{"formula": "Li0.66CoO2 (R-3m)", "source": "experimental", "unit cell": "a = 2.812 Å, c = 14.286 Å"}
{"formula": "SrMnSb2 (Pnma, orthorhombic Pnma)", "source": "experimental", "unit cell": "a = 23.011 Å, b = 4.384 Å, c = 4.434 Å"}
{"formula": "NdNiIn (P-62m)", "source": "experimental", "unit cell": "a = 7.52 Å, c = 3.928 Å"}
{"formula": "AgCrSe2 (R3m, powder, ordered low-temperature rhombohedral phase, 341 K)", "source": "experimental", "unit cell": "a = 3.663 Å, c = 21.154 Å"}